| Material | Bandgap (eV) |
|---|---|
| Gd4O4Se3 | 1.46 |
| GdPt3Si | 0 |
| CsHgGdSe3 | 2.54 |
| Ba2GdInSe5 | 2.24 |